$E_g$(SiC (α)) = 3.0 eV.

Ti3SiC2 is a metallic conductor, and has no energy gap.

C8Cs is a metallic conductor, and has no energy gap.

LuNiBC is a metallic conductor, and has no energy gap.

CsBiC4 is a metal ($E_g$ = 0 eV).

Ta2AlC has no energy gap: it is a metal.